Another example is PbTa4O11, with a forbidden gap of 3.8 eV. K7TaAs4 is characterized by a forbidden gap of approximately 1.8 eV. Mn4Ta2O9 is known to have a forbidden gap of about 3.5 eV. OsTa is metallic, so its forbidden gap is 0 eV.